AgInS₂ (chalcopyrite)
Band-gap energy: 1.9 eV

Li₂NiSn₃S₈
Band-gap energy: 1.35 eV